CsCuTeS3
Band gap: 2.15 eV

Pd3Te
Band gap: 0 eV

Pu2TeO2
Band gap: 0.65 eV

Cd4HgTe5
Band gap: 1.05 eV

CsZnGdTe3
Band gap: 2.12 eV

SnSe0.8Te0.2
Band gap: 0.6 eV

ZnSe0.5Te0.5
Band gap: 2.3 eV

ZnSe0.91Te0.09
Band gap: 2.42 eV

Sr2Ni0.4Zn0.6TeO6
Band gap: 3.86 eV

Cs2Te
Band gap: 3.3 eV